Reported measurements

By experiment, one obtains for KPPbS4 (Pnma) a unit cell of a = 17.045 Å, b = 6.66 Å, c = 6.473 Å, 26.24 Å³ per atom. Measurements on CsNiF3 (P63/mmc) yield a unit cell of a = 6.236 Å, c = 5.225 Å.